It takes 2.49 eV to lift an electron across the forbidden gap of BaAu₂S₂. Gold (Au) has a forbidden gap of 0 eV. It is a metal.